CaPt₃P has a gap of 0 eV. It is a metal. Copper thiocyanate is a wide-gap material whose gap is 3.5 eV. The gap of Na₂H₃C₃N₃O₄ is around 5.06 eV. Copper(II) tetracyanonickelate (CuNi(CN)₄) is a semiconductor with a gap of about 2.7 eV. Scandium monocarbide is a metallic conductor, and has no gap. With a gap of 2.2 eV, Al₅C₃N is a semiconductor. For SnC₂(SN)₂, E_g = 3.37 eV. Dilanthanum tricarbide (La₂C₃) has a gap of 0 eV. It is a metal. The gap of silver(I) carbonate is 2.5 eV. Thulium nickel borocarbide has no gap: it is a metal.